Another example is Cs2AgBr2I, with a band gap of 3.53 eV. The accepted value for the band gap of Hg3AsSe4I is around 2.13 eV.